Bandgap
- Y4AlSiNO8: 4.56 eV
- dizirconium silicide: 0 eV